The band gap in Al2CdSe4 amounts to 2.95 eV.

For Cd2GaAgS4, Eg = 2.28 eV.

Cu2CdGeSe4 (Eg = 1.2 eV) is a semiconductor.

CdGeAs2 has a band gap of 0.53 eV.